Gap
- Sb0.4Bi0.6SeI: 1.34 eV
- Bi2Mo3O12: 2.88 eV
- BiNiO3: 1.1 eV
- BiCuOS0.5Se0.5: 0.89 eV